Some typical values of the band gap are 0.15 eV for NiS, 0 eV for NiCo₂S₄, 0 eV for La₆Ni₆P₁₇ and 0.38 eV for ScNiSb.